Laboratory data

composition	value (experimental) [Ru fraction x of Fe sites]
FeSi (P213): Ru fraction x in Fe1-xRuxSi at which the effective band gap, fitted to measured resistivity, is smallest: the gap falls from that of FeSi as Ru is added up to this x and rises again beyond it (x = 0 to 0.30 studied)	0.06